HfSe2 (P-3m1): Rate of change dEg/dP of the indirect band gap of bulk 1T-HfSe2 with hydrostatic pressure; negative means the gap narrows with pressure | experimental | value -0.1 eV/GPa